## CdS (P63mc, powder): Volume compressibility -(1/V)dV/dP of wurtzite CdS over 0 to 27 kbar; positive means the volume shrinks with pressure (15.3e-4 per kbar, or 1.53% per GPa)
Experimental results
value: 15.3 1e-4 /kbar